CsZnLaTe₃ possesses a band gap of 2.12 eV. Take the band gap of Cs₂Tl₂Cl₆ to be around 2.5 eV. It takes 3.7 eV to lift an electron across the band gap of Cs₂Nb₄O₁₁. Cs₂HgSe₂ is known to have a band gap of 2.9 eV. CsBiGeS₄ is a semiconductor with a band gap of approximately 2.28 eV. What is the band gap of CsGeI₃? It is about 1.6 eV.